Experimental results

Te (P3121): Binding energy of the shallow bismuth acceptor in trigonal tellurium, about 1.4 meV, counted as positive upward from the valence band top, for dilute (trace) Bi | lab-measured | value 1.4 meV
CdTe (F-43m, film, 295 K): Largest decrease of CdTe's room-temperature band gap (positive means narrower) reached in CdTe1-xOx made by implanting 1 to 4 mol% O and pulsed-laser melting. Its x, about 0.015, was inferred from this shift with an assumed band-anticrossing coupling of 2.2 eV, not measured | lab-measured | value 150 meV